Forbidden gap
- OsNb₃: 0 eV
- LiNb0.25Ta0.75O3: 4.18 eV
- Sr₂GaNbO₆: 3.8 eV
- Nb₂AlC: 0 eV
- strontium metaniobate: 4.18 eV
- triniobium octachloride (Nb₃Cl₈): 1.12 eV
- copper(II) niobate (CuNb₂O₆): 1.9 eV
- AgNb0.35Ta0.65O3: 3.0 eV
- Pb₃Nb₂O₈: 2.72 eV
- NbMg₂: 0 eV